The accepted value for the band gap of Ce3Cl(SiS4)2 is approximately 2.77 eV. LiSi2N3 (E_g = 6.4 eV) is an insulator.